Values from experiment

| formula | unit cell, lab-measured |
|---|---|
| Zn4B6SeO12 (I-43m, 140 K) | a = 7.68 Å, 9.9 Å³ per atom |
| Zr2CoH5 (P4/ncc) | a = 6.91 Å, c = 5.63 Å, 8.4 Å³ per atom |
| LuPo (Fm-3m) | a = 6.16 Å, 29.2 Å³ per atom |
| Cr0.6Mn0.6Fe0.6Co0.6Ni0.6O4 (Fd-3m, cubic spinel) | a = 8.35 Å |
| CeSiIr (P213) | a = 6.29 Å, 20.8 Å³ per atom |
| Dy2InAu2 (P4/mbm) | a = 7.84 Å, c = 3.74 Å, 23.0 Å³ per atom |
| La2Ti3CuO10 (I4/mmm) | a = 3.82 Å, c = 26.33 Å |
| C2H9O8N11 (C2/c, 200 K) | 9.3 Å³ per atom |
| Ce2Si3Ni (P6/mmm) | c = 4.28 Å |
| Hf0.2Zr0.8B2 (P6/mmm, 82.9% dense) | a = 3.15 Å, c = 3.5 Å |
| UBrO5 (P21/c, 100 K) | 21.7 Å³ per atom |
| ZrV6Sn6 (P6/mmm, 295 K) | a = 5.46 Å, c = 9.16 Å |
| K2Mn2S3O12 (P212121) | a = 10.05 Å, b = 10.08 Å, c = 10.11 Å, 13.5 Å³ per atom |
| TaAgSe2O7 (Cmcm, 295 K) | a = 10.79 Å |
| H7C6BrNCl (P21/c, 298 K) | 12.5 Å³ per atom |
| HoMgPb (I4/mmm, powder, 295 K) | a = 4.39 Å, c = 15.9 Å |
| PH6AuC2S2O2 (P-1, 193 K) | 13.5 Å³ per atom |
| C4H8N2O4 (C2/m) | a = 8.21 Å, b = 10.51 Å, c = 4.15 Å |
| CsAsH6C2Se2 (C2/c, 292 K) | 18.1 Å³ per atom |
| CeCo4Al (P6/mmm, 295 K) | a = 4.96 Å, c = 4.09 Å |
| Mn3Al2Si3O12 (Ia-3d, 348 K) | a = 11.62 Å, 9.8 Å³ per atom |
| HoAlO3 (Pnma) | a = 5.32 Å, b = 7.37 Å, c = 5.18 Å, 10.2 Å³ per atom |
| KSrPO4 (Pnma, 293 K) | a = 7.35 Å, b = 5.56 Å, c = 9.64 Å, 14.1 Å³ per atom |
| NaIO3 (Pnma, 293 K) | a = 6.4 Å |